Table 1. Bandgap of some solids
Material	$E_g$ (eV)
LaVSb3	0
Na2La2Ti3O10	3.5
KCuLa2S6	2.4
LaErS3	1.6
La3Ga5.5Nb0.5O14	3.95
LaS3Y	2.0
LaTaO2N	1.9
LaS1.86Se0.14	2.5
LaCoGe3	0
LiLa3GeS7	3.02